For U₂Pt₂In, the band gap is zero. Li₂In₂GeSe₆ is known to have a band gap of around 2.3 eV. Ga0.6In1.4Se3 has a 2.09 eV band gap. UAu₂In has a band gap of 0 eV. It is a metal.